With a gap of about 0.4 eV, FeGa2.634Al0.366 is a narrow-gap material.

The conduction band of LiGaGe₂Se₆ lies 2.64 eV above its valence band.